ScCu
Bandgap: 0 eV

Cu2.95SbSe4
Bandgap: 0.29 eV